{"formula": "ZnO (P63mc, along c)", "source": "experimental", "static permittivity": 8.49}
{"formula": "BaTa2Bi2O9 (I4/mmm, polycrystal, 295 K)", "source": "experimental", "static permittivity": 389}
{"formula": "Xe (Fm-3m)", "source": "experimental", "static permittivity": 2.23}
{"formula": "CuI (F-43m)", "source": "experimental", "static permittivity": 6.5}
{"formula": "Ba5Nb4O15 (P-3m1, polycrystal)", "source": "experimental", "static permittivity": 38.4}
{"formula": "SmScO3 (Pnma, orthorhombic perovskite, along b, 300 K)", "source": "experimental", "static permittivity": 29}
{"formula": "TiSn(PbO3)2 (P4mm, 298 K)", "source": "experimental", "static permittivity": 941}
{"formula": "KNbO3 (Amm2, along c)", "source": "experimental", "static permittivity": 44}
{"formula": "CaCu3Ti4O12 (Im-3, perovskite-derived cubic, 300 K)", "source": "experimental", "static permittivity": 83}
{"formula": "NaAgMoO4 (Fd-3m)", "source": "experimental", "static permittivity": 7.9}
{"formula": "BN (P63/mmc, few layer, hexagonal, layered, along c)", "source": "experimental", "static permittivity": 3}
{"formula": "ZnWO4 (P2/c)", "source": "experimental", "static permittivity": 15}
{"formula": "YbVO4 (I41/amd, polycrystal)", "source": "experimental", "static permittivity": 12.3}
{"formula": "NaV2O5 (Pmmn, along b, 300 K)", "source": "experimental", "static permittivity": 15.8}
{"formula": "TiO2 (P42/mnm, in the basal plane, 4 K)", "source": "experimental", "static permittivity": 114.9}
{"formula": "ZrTiO4 (Pbcn, 293 K)", "source": "experimental", "static permittivity": 46}
{"formula": "DyTiTaO6 (Pnma, 95% dense)", "source": "experimental", "static permittivity": 34.6}
{"formula": "NaCl (Fm-3m, 4.2 K)", "source": "experimental", "static permittivity": 5.43}
{"formula": "TiNiO3 (R-3, powder, 0 K)", "source": "experimental", "static permittivity": 14.83}
{"formula": "LuTaO4 (P2/c, ceramic, M'-type fergusonite, P2/a, 300 K)", "source": "experimental", "static permittivity": 16.2}
{"formula": "Mg0.96Cu0.04Al2O4 (Fd-3m, cubic spinel)", "source": "experimental", "static permittivity": 8.28}
{"formula": "Ca4NdB3O10 (Cm, along a)", "source": "experimental", "static permittivity": 9.9}
{"formula": "NaV2O5 (Pmmn, along c)", "source": "experimental", "static permittivity": 7.5}
{"formula": "Sm3Sc2Ga3O12 (Ia-3d)", "source": "experimental", "static permittivity": 13.67}
{"formula": "Se (P21/c, along b)", "source": "experimental", "static permittivity": 6.06}
{"formula": "BiCa2VO6 (Cmc21, by microwave resonance, on a polycrystal)", "source": "experimental", "static permittivity": 11.9}
{"formula": "Sm2CuO4 (I4/mmm, in the basal plane, 300 K)", "source": "experimental", "static permittivity": 19.5}
{"formula": "Al0.8Sc0.2N (P63mc, along c, 295 K)", "source": "experimental", "static permittivity": 14.6}
{"formula": "Mg2Sn0.99Ge0.01O4 (Fd-3m)", "source": "experimental", "static permittivity": 8}
{"formula": "BaTi4O9 (Pmmn, polycrystal)", "source": "experimental", "static permittivity": 36.9}
{"formula": "CdSe (P63mc, along c)", "source": "experimental", "static permittivity": 10.16}
{"formula": "Eu(CdAs)2 (P-3m1, in the basal plane, 10 K)", "source": "experimental", "static permittivity": 18}